The gap is 3.43 eV for SrBi₂Nb₂O₉, 4.4 eV for SrTa₂O₆ (orthorhombic), 1.63 eV for SrTiN₂ and 4.1 eV for SrS.